What is the energy gap of Ba3Fe2O5Cu2S2? It is approximately 1.03 eV. Take the energy gap of BaHf0.45Zr0.55S3 to be about 1.88 eV. BaZr0.92Fe0.08O3 is a wide-gap material whose energy gap is about 3.2 eV. BaPd(SeO3)2 (Eg = 2.15 eV) is a semiconductor.